CsVO₃ is a wide-gap material whose band gap is 3.1 eV. Consider Mn(SbO₂)₂, which has a band gap of about 2.65 eV. BaTeO₃ (P21/m) possesses a band gap of about 3.7 eV. The band gap in Li₂HfTeO₆ amounts to approximately 3.98 eV. SmTaO₄ is a wide-gap material. Its band gap is 3.68 eV. With a band gap of 4.0 eV, Sr₂Sb₂O₇ is a wide-gap material.